Experimental results

formula & method & value [T/GPa] \\
\hline
CrSBr (Pmmn, powder, 2 K): Slope of the saturation field (field at which a randomly oriented powder reaches 90% of its saturation magnetization) with hydrostatic pressure up to 1.39 GPa, at 2 K; positive means the field rises on compression & experiment & 0.49 \\